U3Cu3Sn4 is a metal (Eg = 0 eV).

Ni2SnU2 is metallic, so its forbidden gap is 0 eV.